Measurements on CS2 (Cmce, 143 K) yield a unit cell of a = 6.34 Å, b = 5.52 Å, c = 9 Å.
By experiment, one obtains for Sm1.3Sb1.7O4Cl (P4/mmm) a unit cell of a = 3.92 Å, c = 8.92 Å.